{"formula": "Tl3AsSe3 (R3m, 295 K)", "source": "measured", "thermal conductivity [W/(m K)]": 0.35}
{"formula": "CsPb2Br5 (I4/mcm, film, 295 K)", "source": "measured", "thermal conductivity [W/(m K)]": 0.33}
{"formula": "Er2Si2O7 (C2/m, polycrystal, 295 K)", "source": "measured", "thermal conductivity [W/(m K)]": 4.6}
{"formula": "PbTe0.4Se0.6 (Fm-3m, subtracted, 295 K)", "source": "measured", "thermal conductivity [W/(m K)]": 0.79}
{"formula": "Cu3SbSe3 (Pnma, 300 K)", "source": "measured", "thermal conductivity [W/(m K)]": 0.49}
{"formula": "VFeSb (F-43m, 300 K)", "source": "measured", "thermal conductivity [W/(m K)]": 13}
{"formula": "AgIn5Te8 (P-42m, polycrystal, 295 K)", "source": "measured", "thermal conductivity [W/(m K)]": 1.08}
{"formula": "HfNiSn (F-43m, 300 K)", "source": "measured", "thermal conductivity [W/(m K)]": 12}
{"formula": "Se (P3221, in the basal plane, 300 K)", "source": "measured", "thermal conductivity [W/(m K)]": 1.3}
{"formula": "Cu3AsS4 (Pmn21, 300 K)", "source": "measured", "thermal conductivity [W/(m K)]": 3.02}
{"formula": "PbTe0.8Se0.2 (Fm-3m, subtracted, 295 K)", "source": "measured", "thermal conductivity [W/(m K)]": 0.95}
{"formula": "FeCuS2 (I-42d, 300 K)", "source": "measured", "thermal conductivity [W/(m K)]": 10.5}
{"formula": "CuBiSeO (P4/nmm, polycrystal, 90% dense, 300 K)", "source": "measured", "thermal conductivity [W/(m K)]": 0.89}
{"formula": "Cs2AgBiBr6 (Fm-3m, 295 K)", "source": "measured", "thermal conductivity [W/(m K)]": 0.36}
{"formula": "PbTiO3 (P4mm, 300 K)", "source": "measured", "thermal conductivity [W/(m K)]": 5.03}
{"formula": "SnS (Pnma, polycrystal, 99% dense, 323 K)", "source": "measured", "thermal conductivity [W/(m K)]": 1.918}
{"formula": "Pb0.6Sn0.4Te0.1Se0.9 (Fm-3m, subtracted, 295 K)", "source": "measured", "thermal conductivity [W/(m K)]": 0.6}
{"formula": "In0.24Ga0.76N (P63mc, 145 nm, along c, 295 K)", "source": "measured", "thermal conductivity [W/(m K)]": 5.5}
{"formula": "In4Se3 (Pnnm, polycrystal, subtracted, 323 K)", "source": "measured", "thermal conductivity [W/(m K)]": 0.84}
{"formula": "Ag2Te (P21/c, polycrystal, 98% dense, subtracted, 300 K)", "source": "measured", "thermal conductivity [W/(m K)]": 0.3}
{"formula": "NaBiTe2 (Fm-3m, 300 K)", "source": "measured", "thermal conductivity [W/(m K)]": 0.64}
{"formula": "Sr3AlSb3 (Cmce, polycrystal, subtracted, 297 K)", "source": "measured", "thermal conductivity [W/(m K)]": 1.1}
{"formula": "Yb(MgBi)2 (P-3m1, polycrystal, subtracted, 295 K)", "source": "measured", "thermal conductivity [W/(m K)]": 2.62}
{"formula": "Ca(CdSb)2 (P-3m1, subtracted, 295 K)", "source": "measured", "thermal conductivity [W/(m K)]": 1.06}
{"formula": "CaCO3 (R-3c, along c, 295 K)", "source": "measured", "thermal conductivity [W/(m K)]": 3.7}
{"formula": "Dy3NbO7 (Fm-3m, 295 K)", "source": "measured", "thermal conductivity [W/(m K)]": 1.1}
{"formula": "AgI (P63mc, polycrystal, 295 K)", "source": "measured", "thermal conductivity [W/(m K)]": 0.3}
{"formula": "GeSb2Te4 (R-3m, along c, subtracted, 300 K)", "source": "measured", "thermal conductivity [W/(m K)]": 0.4}
{"formula": "GdVO4 (I41/amd, along c, 295 K)", "source": "measured", "thermal conductivity [W/(m K)]": 10.5}
{"formula": "ZnCO3 (R-3c, polycrystal, 99% dense, 308 K)", "source": "measured", "thermal conductivity [W/(m K)]": 3.31}
{"formula": "KMgBi (P4/nmm, along c, 300 K)", "source": "measured", "thermal conductivity [W/(m K)]": 0.929}
{"formula": "AlN (P63mc, film, 400 nm, along c, 295 K)", "source": "measured", "thermal conductivity [W/(m K)]": 40.9}